Measured properties

Experiments find that Ca2.937Fe0.038Mn0.025Al2Si3O12 (Ia-3d) has a Vickers hardness of 10.9 GPa.

Experiments find that PbBi2Te2S2 (R-3m, 42-layer polytype, load 0.196 N) has a Vickers hardness of 0.5 GPa.

Experiment gives FeSe2 (Pnnm) a Vickers hardness of 9 GPa.

Experiment gives Tl5Te3 (I4/mcm, polycrystal, load 0.196 N) a Vickers hardness of 1.13 GPa.

Experiments find that Nb (Im-3m, polycrystal, load 9.81 N, 300 K) has a Vickers hardness of 0.726 GPa.

Experiments find that KCl (Fm-3m) has a Vickers hardness of 0.13 GPa.

Experiment gives Y2Ni17 (P63/mmc, polycrystal, load 1.96 N) a Vickers hardness of 5.33 GPa.

Experiments find that WN0.94 (Pm-3m) has a Vickers hardness of 18 GPa.